In2Se3 (R3m, powder, 295 K): Approximate hydrostatic pressure at which R3m α-In2Se3 transforms to monoclinic C2/m β'-In2Se3, on compression in helium at room temperature by measurement -> value 1 GPa
ScN (Fm-3m, powder): Zero-pressure bulk modulus B0 of rock-salt ScN from a third-order Birch-Murnaghan fit to the fall of cell volume with pressure up to 53.9 GPa (uncertainty 13 GPa; fitted together with B0' = 6.8; ambient cell volume 91.01 A^3) by measurement -> value 221 GPa
Fe (Im-3m, 300 K): Elastic constant C33 of iron after the change from bcc to hcp (epsilon), under 24 GPa of pressure at 300 K; the value for the hcp phase itself, not a difference by measurement -> value 588 GPa
Ag2S (P212121, powder, orthorhombic phase II to monoclinic phase III): phase II (P212121) to phase III (P21/n), earlier experiment by measurement -> value 10.6 GPa
Ca2SnO4 (Pbam, powder, 295 K): Highest pressure reached in room-temperature compression, up to which the orthorhombic Pbam structure persists with no phase transition seen (a lower bound on any transition pressure; the medium is quasi-hydrostatic only to about 10 GPa) by measurement -> value 19.86 GPa
Al (Fm-3m): Pressure at which the hcp phase first appears when fcc Al is compressed statically (onset of the fcc to hcp transition; the two phases coexist from 198 to 240 GPa, and fcc alone is seen below) by measurement -> value 198 GPa
SrAl2Si2O8 (C2/c, monoclinic feldspar): I2/c to P21/c by measurement -> value 6.6 GPa
FePt (P4/mmm, powder): Pressure at which the axial ratio c/a of L10 FePt passes through a maximum at room temperature (c/a rises with pressure below it and falls above it) by measurement -> value 20 GPa
Fe (Im-3m, 300 K): Elastic constant C44 of iron after the change from bcc to hcp (epsilon), under 33 GPa of pressure at 300 K; the value for the hcp phase itself, not a difference by measurement -> value 171 GPa
Al2SiO5 (Pnma): Zero-pressure axial modulus K of sillimanite's 5.77 Å chain axis (c in Pbnm, b in Pnma) under hydrostatic pressure to 8.5 GPa, from a Birch-Murnaghan fit to the cubed length (K' = 11.1); the axis shortens by the fraction 1/(3K) per GPa by measurement -> value 297 GPa
Tl (P63/mmc, powder, 295 K): Pressure at which hcp Tl transforms to fcc on compression at room temperature by measurement -> value 3.5 GPa
Li2S (Fm-3m, powder, 298 K): Approximate pressure at which Li2S changes reversibly from cubic antifluorite (Fm-3m) to the orthorhombic anticotunnite-type (Pnma) phase, on increasing pressure at 298 K by measurement -> value 12 GPa